YBa2Cu3O6 is a semiconductor. Its band gap is around 1.7 eV.

The band gap in CsHfCuSe3 amounts to about 1.2 eV.

The band gap of cuprous bromide (CuBr) is 2.99 eV.

The conduction band of RbCuZrS3 lies 1.44 eV above its valence band.

Consider Li3CuO3, which has a band gap of around 0.88 eV.

The valence and conduction bands of cuprous chromite (CuCrO2) are separated by around 3.2 eV.

The band gap is 2.15 eV in LiVCuO4, against 1.8 eV in Na2CuSbS3.

For cesium copper tribromide, Eg = 1.8 eV.

NaCu5S3 is characterized by a band gap of around 0.49 eV.